CuBi(PSe3)2's band gap is 1.2 eV. Rb2MnP2Se6 possesses a band gap of 2.41 eV. Consider cadmium silicon phosphide (CdSiP2), which has a band gap of 2.2 eV. The valence and conduction bands of Te2P2O9 are separated by approximately 4.3 eV. The conduction band of Eu(CdP)2 lies around 1.23 eV above its valence band. The valence and conduction bands of cobalt phosphosulfide (CoPS) are separated by 0.4 eV.